Pb2.8SBr1.8I1.9 has a wider band gap (2.29 eV) than CsI3 (1.79 eV).

For Rb2TeI6, the band gap is 1.43 eV.

Consider Bi2ClIO2, which has a band gap of around 1.86 eV.